Table 5. Forbidden gap of some solids
Material	E_g (eV)
CoSb3	0.23
SrFe4Sb12	0
Na3Sb	1.1
Sb2S3	1.7
BaGa2Sb2	0.35
Sr3.00N0.92O0.060Sb1.00	1.15